E_g(Cd₄SiS₆) = 2.75 eV. BaCdGeS₄ (E_g = 2.58 eV) is a semiconductor. It takes around 3.9 eV to lift an electron across the bandgap of CdTeO₃. The bandgap of CsCdTmTe₃ is 2.01 eV. Cd₄GeSe₆ (E_g = 1.77 eV) is a semiconductor. Ag₂CdGeS₄ has a 2.32 eV bandgap. K₂Cd₂Te₃ is characterized by a bandgap of about 1.93 eV. Cu₃Cd₂In₃S₈ is a semiconductor with a bandgap of 1.43 eV. MnCd₄Te₅ is characterized by a bandgap of around 1.72 eV. How wide is the bandgap in Cd₂GeO₄? It's approximately 3.15 eV.